The conduction band of YP lies 1.0 eV above its valence band.

MgY₆Si₂S₁₄ ($E_g$ = 2.26 eV) is a semiconductor.

What is the forbidden gap of YBi? It has none, as it is a metal.

CuYO₂ has a forbidden gap of 3.5 eV.